Consider Mg₂Si, which has a band gap of about 0.78 eV. What is the band gap of Ir₃Si₅Y₂? It has none, as it is a metal. The valence and conduction bands of Sr₃SiO are separated by around 0.84 eV. The band gap in Y₄Si₃S₁₂ amounts to around 2.5 eV.